Table 1. Band gap of some solids
Material	E_g (eV)
CeRh₂	0
CeRh	0
La₂Rh₃Si₅	0
AsRh	0
Y₂Rh₃Sn₅	0
Rh₃Y₇	0
LuRh₅	0
Ce₅Rh₄	0
TiRh₃	0
Ce₂Rh₃Si₅	0